Experimental results

composition & method & Néel temperature [K] \\
\hline
Ti2FeO5 (Cmcm, with Fe and Ti partly mixed on their sites, by muon-spin rotation, on single crystals) & experiment & 41.8 \\
ErSi3Ni (Cmmm, of the Er moments, from the bulk magnetisation, for Er) & experiment & 3.5 \\
BaMnSbF (P4/nmm, by neutron diffraction, on a powder) & experiment & 272 \\
EuRhSi3 (I4mm, roughly, of the Eu moments, the upper of two close magnetic transitions, from the magnetic susceptibility, on a single crystal, for Eu) & experiment & 48 \\
ScFeGe (P-62m, from the magnetic susceptibility, on a single crystal) & experiment & 36 \\
GdNi2B2C (I4/mmm, of the Gd moments, from the specific heat, on a single crystal, for Gd) & experiment & 19.5 \\
CsMnF3 (P63/mmc) & experiment & 53.5 \\
Mn2BO4 (P21/c, by magnetisation and heat capacity, on a single crystal) & experiment & 26 \\
CsMnI3 (P63/mmc, the upper of two transitions) & experiment & 11.4 \\
Nd2Ru2O7 (Fd-3m, of the Ru moments, by magnetic susceptibility, on a polycrystal, for Ru) & experiment & 146 \\
LiCoF4 (P21/c, by neutron diffraction, on a powder) & experiment & 150 \\
Sr2FeWO6 (P21/c, roughly, from the magnetic response, on a polycrystal) & experiment & 35 \\
HgCr2S4 (Fd-3m, from the heat capacity, on a single crystal) & experiment & 22 \\
CaV3O7 (Pnma, by muon spin relaxation, on a polycrystal) & experiment & 23 \\
Cu3Bi(SeO3)2O2Br (Pmmn) & experiment & 27.4 \\
Mn7O12Pb (R-3) & experiment & 83 \\
Ho4FeGa12 (Im-3m, of the Ho moments, from the magnetic susceptibility's maximum, on flux-grown crystals, for Ho) & experiment & 9 \\
TmAgGe (P-62m, by magnetisation, resistance and heat capacity, on a single crystal) & experiment & 4.15 \\
NdRhIn5 (P4/mmm, of the Nd moments, by neutron diffraction, on a single crystal, for Nd) & experiment & 11 \\
LiCu2O2 (Pnma, roughly, the upper of two transitions, by neutron diffraction, on a single crystal) & experiment & 24.5 \\
LiFeO2 (I41/amd, from the magnetic susceptibility) & experiment & 295 \\
MnGa2Se4 (I-4, from the peak in heat capacity, on a single crystal) & experiment & 6.4 \\
Be13Yb (Fm-3c, by neutron diffraction, on single crystals) & experiment & 1.19 \\
ErNi2P2 (I4/mmm, give or take 0.3, of the Er moments, by neutron diffraction, on a powder, for Er) & experiment & 1.9 \\
Co(SbO2)2 (P42/mbc) & experiment & 79 \\
V2O3 (C2/c, roughly, on cooling, against 170 K on warming, by neutron diffraction, on a powder and single crystals) & experiment & 154 \\
Pr2NiO4 (Cmce, roughly, of the Ni moments, by neutron diffraction and magnetisation, on a powder, for Ni) & experiment & 325 \\
CdMn7O12 (R-3) & experiment & 88 \\
DyH2 (Fm-3m, with short-range order up to 6 K, by Mössbauer spectroscopy) & experiment & 3.3 \\
UPd2Al3 (P6/mmm) & experiment & 14 \\
Al2Tm3 (P42/mnm, by magnetisation measurements) & experiment & 3 \\
CuO (C2/c, by magnetic susceptibility, on a polycrystal) & experiment & 230 \\